Researchers measured H5C4SN3 (P21/c, 150 K) and found that its unit cell is 11.17 Å³ per atom.
When RbV3O8 (P21/m, 110 K) is measured, the unit cell is a = 4.973 Å.
When EuBPd3 (Pm-3m) is measured, the unit cell is a = 4.196 Å, 14.78 Å³ per atom.
When La13V7Se16O15 (Cmc21) is measured, the unit cell is a = 3.938 Å, b = 54.009 Å, c = 18.349 Å.
Researchers measured AgNi0.695Sb0.305O2 (R-3m, 3-layer polytype) and found that its unit cell is a = 3.064 Å, c = 18.671 Å.
When Sr0.7Ca0.3RuO3 (Pnma) is measured, the unit cell is a = 5.522 Å, b = 7.809 Å, c = 5.529 Å.
Researchers measured GaNb4Se8 (P213, chiral charge-ordered cubic, intermediate-temperature, 40 K) and found that its unit cell is a = 10.414 Å.
When TiPd3 (P63/mmc) is measured, the unit cell is a = 5.489 Å, c = 8.964 Å.
Researchers measured K3SbSe3 (P213) and found that its unit cell is a = 9.79 Å, 33.51 Å³ per atom.
Researchers measured CuO (C2/c) and found that its unit cell is 10.13 Å³ per atom.
Researchers measured VS (Pnma) and found that its unit cell is a = 5.854 Å, b = 3.31 Å, c = 5.825 Å, 14.11 Å³ per atom.
When La2CrO6 (C2/c) is measured, the unit cell is 14.26 Å³ per atom.
Researchers measured Zn0.85Mg0.15O (P63mc) and found that its unit cell is a = 3.252 Å, c = 5.203 Å.
When TiPt3 (P-3m1) is measured, the unit cell is a = 5.491 Å, c = 15.67 Å, 14.61 Å³ per atom.
Researchers measured MgMn6Sn6 (P6/mmm, powder) and found that its unit cell is a = 5.517 Å, c = 9.032 Å.
Researchers measured CeZnPb (P63/mmc, powder) and found that its unit cell is a = 4.632 Å, c = 16.664 Å.
When AgH6C6O4Cl (Cmcm, 78 K) is measured, the unit cell is a = 7.973 Å, b = 7.857 Å, c = 11.777 Å, 10.25 Å³ per atom.
When CsAlO2 (Fd-3m) is measured, the unit cell is a = 8.098 Å, 16.60 Å³ per atom.
Researchers measured Li5ReN4 (Pmmn, powder, 293 K) and found that its unit cell is a = 6.726 Å, b = 6.632 Å, c = 4.896 Å.
Researchers measured BaH2O2 (P21/c, 250 K) and found that its unit cell is 12.48 Å³ per atom.
Researchers measured C3H6P3O2N3Cl3 (P-1, 120 K) and found that its unit cell is 13.09 Å³ per atom.
When NdScO3 (Pnma) is measured, the unit cell is a = 5.777 Å, b = 8.007 Å, c = 5.581 Å, 12.91 Å³ per atom.
Researchers measured HoMg (Pm-3m) and found that its unit cell is a = 3.77 Å, 26.79 Å³ per atom.
Researchers measured BiSBr0.3Cl0.7 (Pnma) and found that its unit cell is a = 7.929 Å, b = 4.016 Å, c = 9.886 Å.
When NiC2O6 (C2/c) is measured, the unit cell is 13.66 Å³ per atom.
When LuTiGe (P4/nmm, powder) is measured, the unit cell is a = 3.992 Å, c = 7.446 Å.
Researchers measured CaFe2As1.8P0.2 (I4/mmm) and found that its unit cell is a = 3.898 Å, c = 11.656 Å.
Researchers measured CoTeO4 (P21/c, dirutile-type monoclinic, 298 K) and found that its unit cell is b = 4.668 Å.
Researchers measured EuVSe2O8 (P21/m, 293 K) and found that its unit cell is 13.44 Å³ per atom.
When Ga17Rh10 (P-4c2) is measured, the unit cell is a = 5.813 Å, c = 47.46 Å, 14.85 Å³ per atom.
Researchers measured TiAg (P4/nmm) and found that its unit cell is a = 2.903 Å.
When Cu2H5C6N5 (P21/c, 100 K) is measured, the unit cell is 11.68 Å³ per atom.